Laboratory data

As measured, NiF2 (P42/mnm, powder, rutile, for Ni) is found to have an ordered moment of 2 μB.
PuSb (Fm-3m, for Pu) was studied experimentally, and its ordered moment equals 0.75 μB.